Ca2BN2Cl
Band gap: 3.99 eV

CaGdAlO4
Band gap: 4.5 eV

CaFe2O4
Band gap: 1.9 eV

CaTa2O6
Band gap: 4.0 eV

RbCaF3
Band gap: 10.9 eV

Cd0.95Be0.05Te
Band gap: 1.64 eV